Band gap
- As2Se3: 2.1 eV
- Cu2OSeO3: 2.5 eV